How wide is the band gap in Eu₃Ag₂Ge₂Se₈? It's 2.0 eV. The valence and conduction bands of Cs₃AuP₂Se₈ are separated by 2.24 eV. The band gap of ZrSe₃ is 1.1 eV. What is the band gap of SnS1.88Se0.12? It is 2.01 eV. The band gap in GaSe0.7Te0.3 amounts to approximately 1.79 eV. How wide is the band gap in BiCuSeO? It's 0.8 eV.